| Compound | Band gap (eV) |
|---|---|
| BiOBr0.125I0.875 | 1.75 |
| Hg2TeBr3 | 2.03 |
| CuAlBr4 | 4.39 |
| BiBr0.5I0.5 | 0.1 |
| CsPbBr1.2Cl1.8 | 2.65 |
| Cs2TeBr4I2 | 1.73 |